Ti3GeC2 has no forbidden gap: it is a metal.

The forbidden gap in Li2BaGeSe4 amounts to about 2.4 eV.

Li2In2GeSe6 is known to have a forbidden gap of 2.3 eV.

The forbidden gap is 1.21 eV in GeS0.15Se0.85, against 0.8 eV in Ca3GeO.

For Ge0.969Ga0.026Mo0.005O2, the forbidden gap is 4.6 eV.

For KLaGeS4, E_g = 3.4 eV.

For V3Ge, the forbidden gap is zero.

The conduction band of Mg2Ge0.8Si0.2 lies 0.71 eV above its valence band.

For Cu2HgGeS4, the forbidden gap is 1.6 eV.